CsAgPSe3 is a semiconductor whose forbidden gap is 2.55 eV. What is the forbidden gap of Ni12P5? It has none, as it is a metal. TlErP2Se6 is a semiconductor with a forbidden gap of around 2.13 eV. What is the forbidden gap of FePS? It is 0.25 eV.